Band gap
- La(OH)SO4: 5.18 eV
- C22H14 (P-1): 1.78 eV